| Material | Eg (eV) |
|---|---|
| Ge0.969Ga0.026Mo0.005O2 | 4.6 |
| Pb0.88Ge0.12Se | 0.28 |